AuPb3 is a metal (Eg = 0 eV).

The energy gap in strontium metaplumbate (SrPbO3) amounts to 1.76 eV.

RbPb2Br4I's energy gap is approximately 2.94 eV.

The energy gap in Pb9Sb22S42 amounts to 1.48 eV.

PbTl2 is metallic, so its energy gap is 0 eV.

Lead bismuth niobate (PbBi2Nb2O9) has a 2.88 eV energy gap.

It takes approximately 0.27 eV to lift an electron across the energy gap of lead selenide (PbSe).

CsPbBr2.4Cl0.6 is a semiconductor. Its energy gap is around 2.41 eV.

The valence and conduction bands of PbTe0.65Se0.35 are separated by around 0.3 eV.

Lead (Pb) is a metallic conductor, and has no energy gap.